CuBiS2
Band gap: 1.65 eV

Cs2Ga2S5
Band gap: 2.91 eV

SnP2S6
Band gap: 2.3 eV

Cu2EuGeS4
Band gap: 2.32 eV

Ga2S3
Band gap: 2.84 eV

Er2Ti2S2O5
Band gap: 1.94 eV